Table 7. Band gap of some solids
Material	$E_g$ (eV)
SmPt2Si2	0
Tl2Pt3	0
PtGe2	0
PtAs2	0.5
Ce3Pt3Sb4	0.08
(NH4)2PtI6	1.36
PtTa	0
NiPtSi	0
U2PtC2	0
Pt3Y7	0